PbSnF₄
Gap: 3.5 eV

CdF₂
Gap: 8.0 eV

Cd₂NF
Gap: 2.48 eV

BiOF
Gap: 3.6 eV

Bi₇O₅F₁₁
Gap: 4.05 eV

Sr₂SnSe₃F₂
Gap: 2.24 eV